YFe4P12 has a gap of 0 eV. It is a metal.

PrOs4P12 is a metal, with no gap.

For CdP4, the gap is about 1.0 eV.

The conduction band of CeCd3P3 lies 0.75 eV above its valence band.

BaNb2P2O11 has a wider gap (3.55 eV) than AgBi(PS3)2 (1.7 eV).

How wide is the gap in OsP4? It's about 0.4 eV.

E_g(As0.41P0.59) = 0.19 eV.

With a gap of 3.0 eV, K4GeP4S12 is a semiconductor.

AlPO4 is an insulator with a gap of 8.1 eV.